Band-gap energy
- Mn2Ga2S5: 1.58 eV
- Ga4B2O9: 4.46 eV
- Gd4O4Se3: 1.46 eV
- CsHgGdSe3: 2.54 eV
- Ba2GdInSe5: 2.24 eV
- PbGd2Te4: 0.46 eV